Sn3PO4F3 is known to have a band gap of about 4.31 eV. The valence and conduction bands of AgIn0.95Sn0.05O2 are separated by 2.05 eV. Consider PbSnF4, which has a band gap of approximately 3.5 eV. The band gap is 2.2 eV in K2CdSnS4, against 1.78 eV in CsInSn2Se6. The band gap of Ge0.825Sn0.175 is about 0.38 eV.